Measured properties

- NdB6 (Pm-3m): melting point (measured) 2883 K
- NbB2 (P6/mmm): melting point (measured) 3323 K
- Nd2O3 (Im-3m): melting point (measured) 2573 K
- Ba3WO6 (Fm-3m): melting point (measured) 2068 K